YCrB4
Band gap: 0.2 eV

CrAg(PS3)2
Band gap: 1.32 eV

CuSnCrS4
Band gap: 0.9 eV

chromium(III) oxide (Cr2O3)
Band gap: 3.4 eV